Iron pyroborate's gap is 3.6 eV. What is the gap of Ca₂FeOsO₆? It is 1.2 eV. The valence and conduction bands of Sr₂ScO₃CuSe are separated by about 2.95 eV. Ce₄Se₃O₄ is a semiconductor with a gap of about 1.69 eV.